The forbidden gap is 0 eV for CoGa₃ and 2.89 eV for Zn0.07Ga0.93N0.93O0.07.